Band gap
- GaS0.37Se0.63: 2.24 eV
- LiH3(SeO3)2: 4.9 eV
- Ba2BiInSe5: 1.4 eV
- MgGa2Se4 (I-4): 2.96 eV
- HfS1.6Se0.4: 1.73 eV
- Mg(ScSe2)2: 2.3 eV
- CuAl0.5Ga0.5Se2: 2.21 eV
- copper indium selenide (CuInSe2): 1.02 eV
- Fe2SiSe4: 0.66 eV
- La2PbSe4: 1.26 eV